- CrN (Fm-3m, film, 300 K): static permittivity (measured) 39
- LiTaO3 (R3c, along c, 296 K): static permittivity (measured) 43